compound	direction of the moments (measured)
CuFeS2 (I-42d, of the Fe moments, at room temperature, by neutron diffraction, on a powder, for Fe)	along c
Ca3MnZnO6 (R-3c, at 5 K, by neutron diffraction, on a powder)	in the basal plane